| Material | Eg (eV) |
|---|---|
| Bi12O15Cl6 | 2.54 |
| PrZnAsO | 1.9 |
| Pb3Nb2O8 | 2.72 |
| Ba3In2Cu2S2O5 | 1.77 |
| Ni3(PO4)2 | 4.74 |
| Zn3V2TeO10 | 2.96 |